Take the forbidden gap of Ca6Sb0.94Bi1.06N2 to be 1.1 eV.

Ca5In2Sb6 is characterized by a forbidden gap of approximately 0.64 eV.

What is the forbidden gap of Pb7Sb8S19? It is 1.4 eV.

LaRu4Sb12 is a metallic conductor, and has no forbidden gap.

For Co(SbO3)2, Eg = 1.82 eV.

TlSbP2Se6 (Eg = 1.68 eV) is a semiconductor.

What is the forbidden gap of Ti0.95Sb0.05O2? It is about 3.1 eV.

Cs3Bi0.4Sb1.6Br9 has a forbidden gap of about 2.47 eV.

For Nd4InSbS9, Eg = 2.12 eV.

Take the forbidden gap of Mg3Sb1.2Bi0.8 to be around 0.24 eV.